The accepted value for the bandgap of ErNi0.96Sb is 0.1 eV. YNi₂B₂C has no bandgap: it is a metal. NiWO₄ is characterized by a bandgap of 2.97 eV. LaNiO₃ is a metallic conductor, and has no bandgap. What is the bandgap of Ni₃Sn₄? It has none, as it is a metal. The bandgap of BaNi₂P₂ is 0 eV, as it is metallic. TlNi₂S₂ is a metal (E_g = 0 eV). For Ni₃Ga, the bandgap is zero. NiAl₃ is a metal (E_g = 0 eV). The accepted value for the bandgap of NiMoO₄ (C2/m) is around 2.2 eV.